Laboratory data

| formula | unit cell, experimental |
|---|---|
| Mn2GaC (P63/mmc, film, 100 nm) | a = 2.9 Å, c = 12.55 Å |
| Zn0.6879Cd0.3121S (P63mc) | a = 3.919 Å, c = 6.401 Å |
| C7H6O4S2 (P-1, 100 K) | 11.43 Å³ per atom |
| Na3Mn4Te2O12 (Pnma, 295 K) | a = 9.384 Å, b = 9.182 Å, c = 10.997 Å, 11.28 Å³ per atom |
| NdB4 (P4/mbm) | a = 7.22 Å, c = 4.102 Å |
| NaNbO3 (R-3, powder) | a = 5.335 Å, c = 15.611 Å |
| RbPb (I41/acd, 295 K) | a = 11.892 Å, c = 19.429 Å, 42.93 Å³ per atom |
| K3Bi2As3O12 (C2/c, 293 K) | 15.38 Å³ per atom |
| Ca2MnAlO5 (Ima2, powder) | a = 15.005 Å, b = 5.471 Å, c = 5.243 Å |
| TiAu (Pmma, powder) | a = 4.6 Å, b = 2.93 Å, c = 4.85 Å |
| SrAl2Pt3 (P6/mmm, 293 K) | a = 5.663 Å, c = 3.894 Å, 18.02 Å³ per atom |
| BaSnO3 (Pm-3m, film, 19 nm) | a = 4.135 Å |
| GdZrSb (I4/mmm, powder) | a = 4.261 Å |
| Fe4Te2C11O11 (Pccn) | a = 6.843 Å, b = 15.814 Å, c = 17.436 Å, 16.85 Å³ per atom |
| AlH10N2OF5 (Pbcn) | a = 10.192 Å, b = 8.037 Å, c = 7.844 Å, 8.45 Å³ per atom |
| Nb3Cl5O2 (Pnnm) | a = 8.06 Å, b = 14.496 Å, c = 6.695 Å, 19.56 Å³ per atom |
| SrAl2Ge2 (P-3m1, powder, trigonal CaAl2Si2-type, 300 K) | a = 4.225 Å, c = 7.448 Å |
| RbCuUS3 (Cmcm, 153 K) | a = 3.989 Å |
| ZnNi(CN)4 (P42/mcm, 300 K) | a = 5.263 Å, c = 12.987 Å |
| Li3N (P6/mmm, powder) | a = 3.658 Å, c = 3.873 Å |
| USiO4 (I41/amd, powder, 295 K) | a = 6.994 Å, c = 6.263 Å |
| ThGa2 (I41/amd) | a = 4.237 Å, c = 14.67 Å, 21.95 Å³ per atom |
| PuO2 (Fm-3m) | a = 5.396 Å, 13.09 Å³ per atom |
| Rb2SnCl6 (Fm-3m) | a = 10.137 Å, 28.94 Å³ per atom |